What is the bandgap of CuGe₂P₃? It is around 0.9 eV.

What is the bandgap of CrPS₄ (C2)? It is about 2.0 eV.

KSbP₂S₆'s bandgap is approximately 2.9 eV.

CuPS₃ has a bandgap of 2.2 eV.

It takes around 0.28 eV to lift an electron across the bandgap of As0.7P0.3.

The valence and conduction bands of tricadmium diphosphide (Cd₃P₂) are separated by 0.55 eV.